Table 3. Band-gap energy of some solids
Material	E_g (eV)
FeGa2.634Al0.366	0.4
BaAl2O4	5.8
Ba2AlSbS5	2.57
Ga0.25Al0.75As	2.0
NaAl11O17	6.0
CePtAl3	0